Gap
- Sr2Ni0.6Zn0.4TeO6: 3.8 eV
- Sr0.25Pb1.75GeSe4: 1.45 eV